Sr0.98Ba0.02SnO3 is a wide-gap material with a band gap of 3.97 eV. $E_g$(Si0.068Ge0.916Sn0.016) = 0.71 eV.